NaSbTe2 has a 0.47 eV band gap. Nickel ditelluride (NiTe2) has a band gap of 0 eV. It is a metal.